K₇TaAs₄ is a semiconductor whose band gap is about 1.8 eV. What is the band gap of AlAs? It is 2.16 eV.